- TmH9C4N2O8 (Pca21, 290 K): unit cell (lab-measured) a = 18.229 Å, b = 6.549 Å, c = 7.543 Å, 9.38 Å³ per atom
- Sm (R-3m, 9-layer polytype, powder): unit cell (lab-measured) a = 3.622 Å
- PrC5O8 (P21/c, 173 K): unit cell (lab-measured) 14.94 Å³ per atom
- C31H17N9 (P21/c, 293 K): unit cell (lab-measured) a = 13.086 Å, b = 25.338 Å, c = 7.84 Å
- Ca4Ag0.948Mg (F-43m): unit cell (lab-measured) a = 14.858 Å
- Co2FeSi (Fm-3m, L2_1 full-Heusler): unit cell (lab-measured) a = 5.647 Å
- CaFeClO2 (C2/m): unit cell (lab-measured) a = 9.999 Å, b = 3.828 Å, c = 8.712 Å
- OsSi2 (Cmce): unit cell (lab-measured) a = 10.15 Å, b = 8.117 Å, c = 8.223 Å
- ZrTl2PbS4 (C2/c, 296 K): unit cell (lab-measured) 25.31 Å³ per atom
- SiBr4 (Pa-3, 237 K): unit cell (lab-measured) a = 11.177 Å, 34.91 Å³ per atom
- FeTe (P4/nmm): unit cell (lab-measured) a = 3.826 Å, c = 6.292 Å
- LiCdCrF6 (P-31c, powder): unit cell (lab-measured) a = 5.08 Å, c = 9.495 Å
- SrSbSe2F (P4/nmm, powder): unit cell (lab-measured) a = 4.193 Å, c = 14.214 Å
- Nb2CSe2 (P-3m1): unit cell (lab-measured) a = 3.33 Å
- Mg0.9Cu0.1Cr2O4 (Fd-3m, cubic spinel, 295 K): unit cell (lab-measured) a = 8.333 Å
- C3H8O4NCl (P21/c, 293 K): unit cell (lab-measured) 9.71 Å³ per atom
- BaCaC2O6 (P21): unit cell (lab-measured) 13.43 Å³ per atom
- Y2In (P63/mmc, powder): unit cell (lab-measured) a = 5.36 Å, c = 6.765 Å
- CaCuP0.9As0.1 (P63/mmc): unit cell (lab-measured) a = 4.072 Å, c = 7.815 Å
- MnAs2S2O4F12 (Fdd2): unit cell (lab-measured) a = 15.068 Å, b = 17.916 Å, c = 9.212 Å, 14.80 Å³ per atom
- SrAl2O4 (P63): unit cell (lab-measured) a = 8.926 Å, c = 8.498 Å, 13.96 Å³ per atom
- SrNb2Bi2O9 (Cmc21): unit cell (lab-measured) a = 25 Å, b = 5.506 Å, c = 5.506 Å, 13.53 Å³ per atom
- ZnPS3 (C2/m, monoclinic layered): unit cell (lab-measured) a = 5.958 Å, b = 10.325 Å, c = 6.765 Å
- Mg2NCl (R-3m, powder): unit cell (lab-measured) a = 3.299 Å, c = 17.857 Å